The forbidden gap is 0.99 eV for AgIn₅Te₈ (alloy) and 4.5 eV for Ca₂InSbO₆.